Reported measurements

formula, source, value [kbar]
"AgAlS2 (I-42d, 573 K): Applied pressure at which chalcopyrite AgAlS2, heated to 300 °C, transforms to the trigonal high-pressure phase AgAlS2-II (P3m1, with Al moving from tetrahedral to octahedral sites)", measured, 25
"CeTe (Fm-3m): Rocksalt to CsCl-type (Pm-3m) transition pressure of CeTe, taken as the middle of the measured hysteresis loop, whose extremes lie 25 kbar to either side", measured, 55
"Ti (P6/mmm, polycrystal): Pressure of the alpha-beta-omega triple point (49 +/- 3 kbar, at 460 +/- 30 degC) of Ti with 50.4 at.% Zr, above which omega is the stable low-temperature phase; lower than the 80 kbar (at 640 degC) quoted for pure Ti", measured, 49
"Ni3Al (Pm-3m, cubic Cu3Au type (L1_2), 0 K): ferromagnetic to paramagnetic quantum phase transition, from peak in T^2 resistivity coefficient", measured, 82
"CuI (F-43m, polycrystal, 295 K): Hydrostatic pressure at which the zinc-blende phase starts to turn into the rhombohedral phase on compression at room temperature (complete at 15 kbar)", measured, 14
"NaOH (Cmcm, powder): Hydrostatic pressure (compression, not biaxial strain) at which orthorhombic NaOH transforms to its high-pressure phase at room temperature on increasing pressure, with an abrupt volume contraction of about 7%", measured, 10
"HgTe (F-43m): Pressure at which the zinc blende to cinnabar transition begins on compression at room temperature in HgTe0.85S0.15 (15% of Te replaced by S), taken as the first appearance of cinnabar diffraction peaks", measured, 16
"Sn (I41/amd, powder, 298 K): Pressure at which β-tin transforms to body-centred tetragonal (I4/mmm) tin at 25 °C, where their free energies are equal (within about 3 kbar); the I4/mmm phase is stable above it", measured, 92
"NiS (P63/mmc): Critical pressure above which the low-temperature antiferromagnetic (nonmetallic) phase of NiAs-type NiS is wholly suppressed, leaving no anomaly in the resistivity against temperature", measured, 20
VRu (Pm-3m): Critical hydrostatic pressure (14 ± 2 kbar) above which the cubic CsCl-type phase stays stable down to 0 K in V-rich VRu with 46 at.% Ru; pressure lowers the temperature of the cubic-to-tetragonal transformation that occurs on cooling until it is fully suppressed, measured, 14
"HgS (F-43m, powder): Approximate pressure at which zinc-blende HgS with 2.8% of the Hg replaced by Co has wholly turned into the cinnabar phase on loading (the change starts at about 7 kbar)", measured, 22
"ReO3 (Pm-3m, 50 K): Critical pressure at 50 K above which cubic Pm-3m ReO3 turns into the phase with rotated octahedra (Im-3); Pm-3m is the stable phase below it", measured, 2.5